Table 7. Band gap of some solids
Material	Eg (eV)
Bi12O15Cl6	2.54
RbZn2BO3Cl2	6.26